For Ba₂Ti₂Fe₂As₄O, the gap is zero.

How wide is the gap in cobalt sesquioxide (Co₂O₃)? It's 1.8 eV.

Take the gap of La₂MoO₆ to be 3.65 eV.

Bismuth manganese trioxide is known to have a gap of 0.9 eV.

What is the gap of Sr₂ZnGe₂O₇? It is 4.31 eV.

For chromium(VI) oxide, the gap is around 2.0 eV.

$E_g$(barium monoaluminate (BaAl₂O₄)) = 5.8 eV.

The gap in C₁₈H₁₀Cl₂O₂S₂ amounts to 2.08 eV.

The conduction band of lithium metaborate lies 7.56 eV above its valence band.

Strontium yttrium oxide is known to have a gap of around 6.1 eV.